Manganese monophosphide (MnP) is a metal ($E_g$ = 0 eV). For LaORuP, the band gap is zero. It takes 3.54 eV to lift an electron across the band gap of Rb₃Ti₃P₅O₂₀. K₄GeP₄S₁₂ has a 3.0 eV band gap. With a band gap of 0.43 eV, cobalt triphosphide is a narrow-gap material. It takes 8.27 eV to lift an electron across the band gap of lutetium(III) phosphate.